Ba4In8Sb16
Bandgap: 0.1 eV

Cs3(Sb0.43Bi0.57)2Br9
Bandgap: 2.11 eV

Cs3Sb
Bandgap: 1.6 eV

OsSbS
Bandgap: 1.2 eV

Ga0.877In0.123As0.112Sb0.888
Bandgap: 0.58 eV

Ca3AlSb3
Bandgap: 0.65 eV

AlSb
Bandgap: 1.6 eV

GaSb
Bandgap: 0.7 eV

GaAs0.2Sb0.8
Bandgap: 0.68 eV

InSb
Bandgap: 0.17 eV